The band gap in SiAs amounts to 1.45 eV.

Ce5Si3 is a metal ($E_g$ = 0 eV).

Gd2SiO5 possesses a band gap of around 5.95 eV.

Ta2Si has no band gap: it is a metal.